Laboratory data

formula	unit cell (lab-measured)
Ti2SC (P63/mmc, ceramic, hexagonal 211 MAX phase)	a = 3.204 Å, c = 11.211 Å
CaZn2Si2 (I4/mmm)	a = 4.17 Å, c = 10.58 Å
AsH8CNO3 (P21, 100 K)	9.49 Å³ per atom
BaCdVF7 (C2/c)	a = 13.853 Å, b = 5.4 Å, c = 15.043 Å
Mn3CoSi (P213, powder, 295 K)	a = 6.245 Å
Na4Cd2Si3O10 (C2/c)	13.24 Å³ per atom
SrSb2 (P21/m)	a = 4.887 Å, b = 4.28 Å, c = 9.177 Å
CdTeMoO6 (P-421m, 293 K)	a = 5.286 Å, c = 9.066 Å, 14.07 Å³ per atom
Ca3Zn2Cu2P4 (P-3m1)	a = 4.034 Å, c = 14.604 Å, 18.71 Å³ per atom
RbB3H12N2 (P21/c, 298 K)	9.68 Å³ per atom
RbScBP2HO9 (P-1, 293 K)	12.35 Å³ per atom
C7H5NO2 (P-1, 180 K)	9.64 Å³ per atom